Ga0.85In0.15Se is a semiconductor with a band gap of 1.89 eV.

Ag0.5Ga0.5Ge0.5Se2's band gap is approximately 1.86 eV.

How wide is the band gap in Ga0.995B0.005Se? It's around 1.96 eV.

Consider GaFeO3, which has a band gap of around 2.7 eV.

It takes about 3.15 eV to lift an electron across the band gap of Ca2GeGa2S6O.

The accepted value for the band gap of GaSe0.7Te0.3 is about 1.79 eV.

BaGa2SiS6 has a wider band gap (3.75 eV) than LiGaGe2Se6 (2.64 eV).

Consider CuGa0.95In0.05S2, which has a band gap of around 2.41 eV.

The band gap of HgGaInS4 is 2.41 eV.